Li2HgGeSe4 (Eg = 2.27 eV) is a semiconductor. The valence and conduction bands of CsCdDySe3 are separated by 2.57 eV. Take the band gap of Ba2GdInSe5 to be about 2.24 eV. Consider As2Se3, which has a band gap of 2.1 eV.